In the laboratory, Zn (P63/mmc) shows a Debye temperature of 327 K.

According to lab measurements, Fe0.513Ni0.487 (Fm-3m, elastic) has a Debye temperature of 425 K.

According to lab measurements, Nb0.25Mo0.75B2 (P6/mmm, calorimetric) has a Debye temperature of 740 K.

In the laboratory, LaOs4P12 (Im-3, polycrystal, calorimetric) shows a Debye temperature of 482 K.

In the laboratory, HfV2Ga4 (I4/mmm, calorimetric) shows a Debye temperature of 419 K.

In the laboratory, La2S3 (I-43d, calorimetric) shows a Debye temperature of 320 K.

According to lab measurements, NbS2 (P63/mmc, powder, calorimetric) has a Debye temperature of 304 K.

According to lab measurements, CeIr3 (R-3m, polycrystal, calorimetric) has a Debye temperature of 142 K.

In the laboratory, TiNi2Sn (Fm-3m, calorimetric) shows a Debye temperature of 290 K.

In the laboratory, Hf3Ni(CuS4)2 (Fd-3m, elastic) shows a Debye temperature of 240 K.

In the laboratory, KZnF3 (Pm-3m, elastic) shows a Debye temperature of 437 K.

In the laboratory, SrRh2 (Fd-3m, calorimetric) shows a Debye temperature of 237 K.